| Compound | E_g (eV) |
|---|---|
| SrIBr | 5.7 |
| Sr₂Nb₂O₇ | 3.9 |
| Cu₂SrSiS₄ | 3.04 |
| SrS | 4.1 |
| Sr₃V₂O₈ | 3.75 |
| Sr1.31Pb0.69GeSe4 | 1.65 |